The bandgap is 2.58 eV for Y2S3, 1.3 eV for CeTmS3, 2.56 eV for Ag2CdSiS4 and 1.39 eV for ReSeS.